What is the band gap of La7Pd3? It has none, as it is a metal. PdSe2 has a band gap of about 0.4 eV. The accepted value for the band gap of K2PdCl4 is 1.83 eV. YPd3 has a band gap of 0 eV. It is a metal. UPd2Ga is a metal, with no band gap. As3Pd5 is a metallic conductor, and has no band gap. Pd2SnTm has a band gap of 0 eV. It is a metal. The band gap of PuPd3 is 0 eV, as it is metallic. The band gap of LaPd2Sb2 is 0 eV, as it is metallic. BiPd has no band gap: it is a metal.